What is the band gap of PrPt2B2C? It has none, as it is a metal.

The band gap of UPt4Ir is 0 eV, as it is metallic.

Another example is rubidium hexaiodoplatinate(IV), with a band gap of 1.33 eV.

The band gap of SrPt2Bi2 is 0 eV, as it is metallic.

What is the band gap of Zr5Pt3? It has none, as it is a metal.

PtBiTe is metallic, so its band gap is 0 eV.